For Mo3Ge, the energy gap is zero.

For molybdenum (Mo), the energy gap is zero.

Ni2Mo3O8 has an energy gap of 1.7 eV.

Consider lanthanum(III) molybdate, which has an energy gap of about 3.6 eV.

How wide is the energy gap in Bi2Mo0.94W0.06O6? It's 2.56 eV.

What is the energy gap of pentamolybdenum trisilicide (Mo5Si3)? It has none, as it is a metal.

OsMo has no energy gap: it is a metal.

For barium molybdate (BaMoO4), E_g = 4.43 eV.

Molybdenum borosilicide (Mo5SiB2) has no energy gap: it is a metal.

Rubidium molybdenyl iodate (E_g = 3.1 eV) is a wide-gap material.